The band gap of BaO3Os is 0 eV, as it is metallic. Take the band gap of osmium monosilicide (OsSi) to be 0.34 eV. The band gap of IrOsY is 0 eV, as it is metallic. CeOs4P12 possesses a band gap of 0.3 eV. What is the band gap of Mo3Os? It has none, as it is a metal. The band gap is 0.59 eV in Ba2Mn2Sb2O, against 0.12 eV in hexavanadium tridecaoxide. ScV0.3P0.7O4 is characterized by a band gap of about 3.94 eV. Consider BaSr2Sc2Cu2S2O5, which has a band gap of approximately 3.21 eV. The band gap in barium metatantalate amounts to around 4.1 eV.